| Material | Band gap (eV) |
|---|---|
| cadmium dibromide | 4.5 |
| CdTm2S4 | 2.4 |
| Cd0.95Be0.05Te | 1.64 |
| YbCdSn | 0 |
| Cd2NF | 2.48 |
| cadmium tin diphosphide (CdSnP2) | 1.17 |
| K2Au4CdS4 | 2.79 |
| cadmium chloride | 6.4 |
| cadmium tetraphosphide (CdP4) | 1.0 |
| AgCdAsS3 | 2.2 |